[experimental] Mn2AlB2 (Cmmm, powder, 2 K): Saturation moment at 2 K per transition-metal atom, with all of the Mn replaced by Fe (Fe2AlB2): value = 1.19 muB per transition-metal atom
[experimental] Mn2AlB2 (Cmmm, powder, 2 K): Net saturation moment at 2 K, averaged over Mn and Fe atoms, with 70% of the Mn replaced by Fe: value = 0.7 muB per transition-metal atom